Some typical values of the forbidden gap are 0 eV for RuBe2, 0 eV for Sn7Ru3, 1.08 eV for Ru2Si3 (orthorhombic), 0 eV for Mo3Ru, 0.34 eV for Ru2Ge3 (high-temperature) and 1.29 eV for RuS1.92.